HgSe (F-43m, at 300 K, by pulse-echo sound-velocity measurements) was studied experimentally, and its elastic constant C12 equals 43.1 GPa.

Mo (Im-3m, 298 K) was studied experimentally, and its elastic constant C12 equals 161.6 GPa.